EuNiGe3 is a metal (E_g = 0 eV).

LaNiAsO is metallic, so its forbidden gap is 0 eV.

MgNi3C is a metal (E_g = 0 eV).

For Sr2Ni0.2Zn0.8TeO6, E_g = 4.05 eV.